{"formula": "Te2Mo (P63/mmc): Critical fraction x of Mo replaced by W above which Mo1-xWxTe2 changes from the hexagonal 2H structure to the orthorhombic Td structure at room temperature (+/- 0.01)", "source": "measured", "value [W fraction x on the metal site]": 0.08}